CsPbBr0.3Cl2.7's band gap is approximately 2.86 eV.

How wide is the band gap in Rb₂SnBr₃Cl₃? It's 3.14 eV.

Cs₂NaVCl₆ is characterized by a band gap of 2.64 eV.

The band gap in CsPbBr1.2Cl1.8 amounts to 2.65 eV.

CsSnBr0.99Cl2.01 is characterized by a band gap of about 2.42 eV.

The band gap of CuBiSeCl₂ is approximately 1.33 eV.

Another example is ThNCl, with a band gap of 3.79 eV.

CsPb2Cl0.93Br4.07 exhibits a band gap of 3.88 eV.

For KPb₂Cl₅, E_g = 4.79 eV.

Cs₂NaInCl₆ is a wide-gap material with a band gap of around 4.9 eV.